Laboratory data

According to lab measurements, LiMo2AsO9 (Pmmn, 298 K) has a unit cell of a = 5.435 Å, b = 7.599 Å, c = 8.938 Å, 14.20 Å³ per atom.

According to lab measurements, Ni (P63/mmc, nanostructure) has a unit cell of a = 2.496 Å, c = 4.078 Å.

According to lab measurements, As2Se3 (C2/m, powder) has a unit cell of a = 13.37 Å, b = 3.73 Å, c = 9.31 Å.

According to lab measurements, C34H28N4 (C2/m, 296 K) has a unit cell of b = 6.837 Å.

In the laboratory, Ba2AlInO5 (P63/mmc) shows a unit cell of a = 5.781 Å, c = 19.625 Å, 15.78 Å³ per atom.

According to lab measurements, SmOCl (P4/nmm, powder, tetragonal layered, DyOCl-type, 300 K) has a unit cell of a = 3.986 Å, c = 6.729 Å.

According to lab measurements, SrZn5 (Pnma) has a unit cell of a = 13.15 Å, b = 5.32 Å, c = 6.72 Å, 19.59 Å³ per atom.

According to lab measurements, SrTi0.9Mn0.1O3 (Pm-3m) has a unit cell of a = 3.895 Å.

According to lab measurements, AlHO2 (Pnma) has a unit cell of c = 4.401 Å.

In the laboratory, BaMnCO3F2 (P63/m) shows a unit cell of a = 4.912 Å, c = 9.919 Å, 12.95 Å³ per atom.

In the laboratory, MnC5ClO5 (Pnma) shows a unit cell of a = 11.54 Å, b = 11.52 Å, c = 5.95 Å, 16.48 Å³ per atom.

In the laboratory, NaH9C4O7 (P-1, 293 K) shows a unit cell of 9.69 Å³ per atom.

According to lab measurements, Na6Mg2C4SO16 (Fd-3) has a unit cell of a = 13.9 Å, 11.58 Å³ per atom.

According to lab measurements, Co3BO5 (Pbam, ludwigite, orthorhombic, Pbam setting, 296 K) has a unit cell of b = 11.959 Å, c = 2.979 Å.

According to lab measurements, Fe2B (I4/mcm) has a unit cell of a = 5.109 Å, c = 4.249 Å, 9.24 Å³ per atom.

In the laboratory, H4C5SN2O2 (Pbca, 295 K) shows a unit cell of a = 6.455 Å, b = 17.179 Å, c = 11.863 Å, 11.75 Å³ per atom.

According to lab measurements, NdFeAsO (P4/nmm) has a unit cell of a = 3.965 Å, c = 8.575 Å.

In the laboratory, RhTe6Br3 (R-3c, 293 K) shows a unit cell of a = 14.619 Å.

According to lab measurements, TiSe2 (P-3m1) has a unit cell of a = 3.533 Å, c = 5.995 Å, 21.60 Å³ per atom.

In the laboratory, SrIn2O4 (Pnma) shows a unit cell of a = 9.809 Å, b = 3.265 Å, c = 11.449 Å, 13.10 Å³ per atom.

According to lab measurements, MnAsH2O5 (C2/c, 4 K) has a unit cell of 9.94 Å³ per atom.

In the laboratory, MnSbRu2 (Fm-3m, powder) shows a unit cell of a = 6.2 Å.

In the laboratory, Cs4Mo21S25 (R-3c) shows a unit cell of a = 9.454 Å, c = 83.2 Å, 21.47 Å³ per atom.

According to lab measurements, HfAl0.82Zn2.18 (Pm-3m) has a unit cell of a = 4.036 Å.

In the laboratory, CsPbBr3 (Pnma, powder, orthorhombic perovskite, Pbnm setting) shows a unit cell of c = 11.77 Å.

In the laboratory, Hg2Ru2O7 (Fd-3m, 293 K) shows a unit cell of a = 10.201 Å, 12.06 Å³ per atom.

According to lab measurements, HgH4C5S2N3 (C2/c, 100 K) has a unit cell of 14.19 Å³ per atom.

According to lab measurements, Sr2InO3CuSe (P4/nmm, powder) has a unit cell of a = 4.126 Å.

According to lab measurements, Fe2.91Si0.09O4 (Fd-3m) has a unit cell of a = 8.392 Å.

In the laboratory, RbMnH4Cl3O2 (P-1) shows a unit cell of 16.31 Å³ per atom.

According to lab measurements, SrCuP (P63/mmc) has a unit cell of a = 4.146 Å, c = 8.376 Å.

In the laboratory, Sm5Sb3H (P63/mcm) shows a unit cell of a = 9.104 Å, c = 6.345 Å, 25.30 Å³ per atom.